Laboratory data

## SmVO4 (I41/amd, powder, in the basal plane, 303 to 1173 K)
Measured results
linear thermal expansion coefficient: 3.5 10⁻⁶/K